BaSrTa2(NO2)2
Energy gap: 1.95 eV

LiNb0.94Ta0.06O3
Energy gap: 3.87 eV